When NdCrS3 (Pnma) is measured, the unit cell is a = 7.69 Å, b = 3.77 Å, c = 13.06 Å. When NbCrF6 (I4/mmm, 293 K) is measured, the unit cell is a = 5.54 Å, c = 8.453 Å, 16.22 Å³ per atom. Researchers measured Mg3P2O8 (P21/c) and found that its unit cell is 12.18 Å³ per atom. When C22H26MnN4O6 (C2, 296 K) is measured, the unit cell is 9.90 Å³ per atom. When Ba3AlAs3 (Cmce, 200 K) is measured, the unit cell is c = 13.285 Å. Researchers measured NH9PbC5O2S (P21, 123 K) and found that its unit cell is 9.93 Å³ per atom. When PdPb0.94O2 (Imma, 295 K) is measured, the unit cell is b = 9.439 Å. When Sr2CrTaO6 (I4/m, powder) is measured, the unit cell is c = 7.893 Å. When FeH4Cl2O2 (C2/m) is measured, the unit cell is 12.57 Å³ per atom. Researchers measured Nd2Pd2.11Mg0.89 (P4/mbm) and found that its unit cell is c = 3.934 Å. Researchers measured EuPr2S4 (I-43d) and found that its unit cell is a = 8.658 Å. When CsPrZnTe3 (Cmcm, 153 K) is measured, the unit cell is a = 4.49 Å, b = 16.647 Å, c = 11.929 Å, 37.15 Å³ per atom.